Experimental results

[measured] CdCO3 (R-3c, powder): Linear compressibility of the c axis of CdCO3 under hydrostatic pressure (not biaxial strain), -(1/c) dc/dP, between about 4 and 10 GPa at room temperature (positive means the axis shortens): value = 0.0057 1/GPa
[measured] SiO2 (P41212): Slope with hydrostatic pressure, at zero pressure, of the Si-O-Si angle of alpha-cristobalite divided by its ambient value of 146.49 degrees; negative means the angle closes under pressure: value = -0.039 1/GPa
[measured] FeSe (Cmme, powder, 50 K): Volume compressibility -(1/V)(dV/dP) of the orthorhombic phase at 50 K over 0-0.6 GPa (positive means contraction): value = 0.031 1/GPa
[measured] MgTi2O5 (Cmcm): Approximate linear compressibility -(1/L)(dL/dP) of the longest, 10.0 A axis (c in Cmcm, b in Bbmm) under hydrostatic pressure; positive means the axis shortens: value = 0.0024 1/GPa
[measured] Fe2O3 (R-3c): Linear compressibility -(1/d0) dd/dP of the longer Fe-O bond, to the shared octahedral face (positive: shortens under pressure), linear fit from 0 to 25.3 GPa: value = 0.00131 1/GPa
[measured] MgB2 (P6/mmm, powder, 295 K): Linear compressibility along c (normal to the boron planes), -(1/c) dc/dP, from room-temperature compression in helium up to 12 GPa (positive means c shrinks under hydrostatic pressure): value = 0.003 1/GPa
[measured] Mg2SiO4 (Pnma): Fractional volume change of the smaller MgO6 octahedron (M1 site, on the inversion centre) of forsterite per GPa of hydrostatic pressure, mean over 0 to about 8 GPa at room temperature; negative means it shrinks: value = -0.0066 1/GPa
[measured] Al2SiO5 (Pnma): Linear compressibility of the mean Al-O bond in sillimanite's AlO4 tetrahedron under hydrostatic pressure, 0 to 5.29 GPa; positive means the bond shortens: value = 0.00118 1/GPa
[measured] FeSb2 (Pnnm, powder, along c): Linear compressibility of the c axis (Pnnm, c = 3.20 A) under hydrostatic pressure (not biaxial strain), -(1/c)(dc/dP) at zero pressure from data up to 7.14 GPa; positive means the axis shortens on compression: value = 0.00655 1/GPa
[measured] BS (R-3m, powder, rhombohedral, gamma-GaS type, 300 K): d ln(omega)/dP at P=0, A1(4): value = 0.0048 1/GPa
[measured] LaB6 (Pm-3m): Pressure slope dλtr/dp of the transport electron-phonon coupling constant of LaB6, from Bloch-Grüneisen fits to resistivity against temperature measured at pressures up to 2.8 GPa (approximate; negative means the coupling weakens under compression): value = -0.003 1/GPa
[measured] MgB2 (P6/mmm, powder, 295 K): Fractional contraction of the c lattice constant per GPa of hydrostatic pressure, -(1/c0) dc/dP (positive means c shrinks), at room temperature up to about 0.6 GPa: value = 0.00307 1/GPa
[measured] Zr2InC (P63/mmc, powder): Initial slope of the relative lattice constant c/c0 (along [0001]) with quasi-hydrostatic pressure, not uniaxial stress, at room temperature: linear term of the fit c/c0 = 1 - 0.0025 P + 1.7e-5 P^2 (P in GPa, up to 52 GPa); negative means c shrinks under compression: value = -0.0025 1/GPa
[measured] CsOs2O6 (Fd-3m): volume compressibility, -(dV/V0)/dP: value = 0.00756 1/GPa
[measured] YB6 (Pm-3m): Pressure slope dλtr/dp of the transport electron-phonon coupling constant, from Bloch-Grüneisen fits to the normal-state resistivity measured up to 2.8 GPa (negative: pressure weakens the phonon scattering): value = -0.045 1/GPa
[measured] InSe (R3m, 3-layer polytype): Linear compressibility along the c axis (across the layers) of γ-InSe under hydrostatic pressure, -(1/c)dc/dP in the low-pressure range; positive means that c shrinks: value = 0.016 1/GPa
[measured] Zn (P63/mmc, 300 K): Initial logarithmic pressure slope d(ln ν)/dP, at P = 0, of the Raman-active E2g zone-centre optical phonon of hcp Zn (71.1 cm-1 at ambient pressure), from a fit to data up to 58 GPa at 300 K; positive means the mode stiffens under compression: value = 0.05315 1/GPa
[measured] InN (P63mc): Relative increase of the electron effective mass with hydrostatic pressure, d ln m*/dp, deduced from the electron mobility measured under pressure, in n-type wurtzite InN with 4.2e17 electrons per cm3 (positive: mass rises on compression): value = 0.056 1/GPa
[measured] Cs(OsO3)2 (Fd-3m, polycrystal): Initial pressure slope of the superconducting transition temperature of CsOs2O6 relative to its ambient value of 3.3 K, d[Tc(P)/Tc(0)]/dP, measured up to 1.2 GPa (positive means Tc rises with pressure): value = 0.2 1/GPa
[measured] In2Se3 (P61, powder): Slope d(c/a)/dp of the hexagonal axial ratio of gamma-In2Se3 under hydrostatic pressure (not biaxial strain), linear fit up to about 3 GPa at room temperature, uncertainty 0.005 per GPa, with c/a = 2.73 at zero pressure. Negative means c shrinks proportionally faster than a on compression: value = -0.029 1/GPa
[measured] Cs(OsO3)2 (Fd-3m, polycrystal): Initial volume compressibility alpha of cubic CsOs2O6, from a fit of dV/V0 = -alpha*P + beta*P^2 to structural data up to 7 GPa (positive alpha means the cell shrinks under pressure; beta = 0.000198 per GPa^2): value = 0.00756 1/GPa
[measured] C (P63/mmc, in the basal plane): Logarithmic pressure derivative d ln m*/dP of the in-plane cyclotron mass of the majority electrons in semimetallic graphite (field along c), hydrostatic pressure 0 to 1.4 GPa; positive means heavier under compression (0.062 m_e at zero pressure, 0.080 m_e at 1.4 GPa); uncertainty 0.026 per GPa: value = 0.182 1/GPa